For La4Bi3, the band gap is zero. LaBiSSeO is a semiconductor whose band gap is around 0.5 eV. The conduction band of cesium bismuthide (Cs3Bi) lies 0.5 eV above its valence band. Bi4Cl3IO4 exhibits a band gap of 2.24 eV. Bi6Fe2Ti3O18 ($E_g$ = 2.5 eV) is a semiconductor. Take the band gap of bismuth titanate niobate (Bi3TiNbO9) to be 3.1 eV. The accepted value for the band gap of Bi0.5Na0.5TiO3 is 3.3 eV. Cs3Bi1.6Sb0.4Br9 has a 2.52 eV band gap. The band gap of bismuth pyrotitanate (Bi2Ti2O7) is around 3.0 eV. With a band gap of 3.02 eV, Bi4B2O9 is a wide-gap material.